The accepted value for the gap of LiIn2CuSe4 is approximately 1.5 eV.

Another example is Li3N, with a gap of 2.2 eV.

Li2Pt3B has a gap of 0 eV. It is a metal.

Li2O has a 8.0 eV gap.

LiTaO3 (Eg = 4.7 eV) is a wide-gap material.

Consider Li2B4O7, which has a gap of around 10.1 eV.

Take the gap of Li3VO4 to be 3.87 eV.

The gap is 3.45 eV in Li2In2GeS6, against 3.38 eV in LiZnPS4.

It takes 4.88 eV to lift an electron across the gap of Li2Cd3(SeO3)4.